ZnCdSe2 is known to have a band gap of 2.1 eV. Cd0.9482Zn0.0518Te has a 1.54 eV band gap. With a band gap of about 1.5 eV, LaZnPO is a semiconductor. How wide is the band gap in Cu1.96Zn0.99Ge0.28Si0.74Se4? It's around 1.86 eV. Take the band gap of Cu1.85Zn0.66Cd0.44SnS4.1 to be 1.41 eV. Take the band gap of Mn0.55Zn0.45GeN2 to be about 2.6 eV.